Table 4. Forbidden gap of some solids
Material	$E_g$ (eV)
manganese silicon nitride	3.5
Cu2CdSiS4	2.45
Ca2Si5N8	4.96
Cu2.06Zn1.02Ge0.57Si0.41Se4	1.54
gadolinium disilicide	0
Mg2Ge0.4Si0.6	0.75